[measured] YVO4 (I41/amd, powder): Volume per formula unit with Sc on 20% of the Y sites, in YVO4 that also has 2% Bi (down from 79.9 A^3 without Sc): value = 78.2 A^3 per formula unit
[measured] FePd3 (Pm-3m): Zero-pressure cubic cell volume (one FePd3) from a single equation of state that fits both the ferromagnetic state (below about 8 GPa) and the paramagnetic state (up to 15 GPa) near room temperature: no volume collapse was seen on the loss of ferromagnetic order: value = 57.251 A^3 per formula unit
[measured] YVO4 (I41/amd, powder): Volume per formula unit with Sc on 5% of the Y sites, in YVO4 that also has 2% Bi (down from 79.9 A^3 without Sc): value = 79.4 A^3 per formula unit